Measured properties

| formula | unit cell, lab-measured |
|---|---|
| AgP2 (P21/c) | 18.76 Å³ per atom |
| SiO2 (Pnnm, 300 K) | a = 7.418 Å, b = 14.068 Å, c = 18.715 Å, 18.08 Å³ per atom |
| C7H9FN3O3 (P-1, 100 K) | 9.21 Å³ per atom |
| Nd3Co29Si4B10 (P4/nmm) | a = 11.241 Å, c = 7.891 Å, 10.84 Å³ per atom |
| YbPd3 (Pm-3m) | a = 4.085 Å, 17.04 Å³ per atom |
| CeBS3 (Pna21, 298 K) | a = 7.609 Å, b = 6.017 Å, c = 8.932 Å, 20.45 Å³ per atom |
| LiNiPO4 (Pnma, powder, olivine) | a = 10.032 Å, b = 5.852 Å, c = 4.678 Å |
| ZnSc2S0.4Se3.6 (Fd-3m) | a = 10.86 Å |
| ScAg4 (I4/m) | a = 6.574 Å, c = 4.069 Å, 17.58 Å³ per atom |
| NH4Mn(HCOO)3 (P6322, powder, hexagonal non-perovskite, 300 K) | a = 7.362 Å, c = 8.484 Å |
| Be (P63/mmc, 297 K) | a = 2.286 Å, c = 3.584 Å, 8.11 Å³ per atom |
| H8C5SN2 (Cmcm, 296 K) | a = 8.468 Å, b = 11.2 Å, c = 6.822 Å, 10.11 Å³ per atom |
| BH2O2 (P21/c, 273 K) | 8.98 Å³ per atom |
| CaPt2Si2 (P4/nmm, 293 K) | a = 4.199 Å, c = 9.92 Å |
| SnO2 (P42/mnm, rutile) | a = 4.737 Å, c = 3.186 Å |
| BaSn3 (P63/mmc, 120 K) | a = 7.228 Å, c = 5.469 Å, 30.93 Å³ per atom |